Table 6. Band gap of some solids
Material	E_g (eV)
Ba₃NaN	0
lithium zinc nitride (LiZnN)	1.98
Na₂H₃C₃N₃O₄	5.06
MnZn(GeN₂)₂	2.6
BaSrTa₂(NO₂)₂	1.95
Nb₄N₃	0